Table 5. Energy gap of some solids
Material	E_g (eV)
arsenic(III) selenide	2.1
In0.4Ga1.6HgSe4	1.99
AgTlSe₂	0.72
zinc monoselenide	2.7
Al₂CdSe₄	2.95
tetraindium triselenide (In₄Se₃)	0.65
Pb0.97Sn0.03Se	0.24
Cu₂CeSe₃	0.22
In₂Mo₁₅Se₁₉	0
copper cadmium tin selenide (Cu₂CdSnSe₄)	0.94